RbNi2Se2 has an energy gap of 0 eV. It is a metal. NiTi has an energy gap of 0 eV. It is a metal.